Band gap
- ZnCaOS: 3.7 eV
- bismuthyl chloride: 3.22 eV
- Zn0.9Ga0.1N0.1O0.9: 2.82 eV
- Sr2WO5: 4.0 eV